The accepted value for the energy gap of PbBi2Te4 is 0.2 eV.

The valence and conduction bands of CdSe0.4Te0.6 are separated by approximately 1.4 eV.

With an energy gap of 1.0 eV, MoTe2 is a semiconductor.

The accepted value for the energy gap of Te3Cl2 is 1.52 eV.

How wide is the energy gap in HgIn2Te4? It's 0.86 eV.

Tl2TeI6 exhibits an energy gap of about 1.47 eV.